SrLiAl3N4 ($E_g$ = 4.7 eV) is a wide-gap material. Consider SrTb2S4, which has a band gap of 2.88 eV. It takes 2.43 eV to lift an electron across the band gap of Sr2GaO3CuS. SrIr2 has no band gap: it is a metal. With a band gap of 0.38 eV, Ge0.825Sn0.175 is a narrow-gap material. Sr2SnS3F2 is a wide-gap material. Its band gap is approximately 3.06 eV.